BaCdGeSe4
Band gap: 1.77 eV

CuFe2Ge2
Band gap: 0 eV

Cu2ZnSn0.5Ge0.5S4
Band gap: 1.94 eV

RbGeBr3
Band gap: 2.74 eV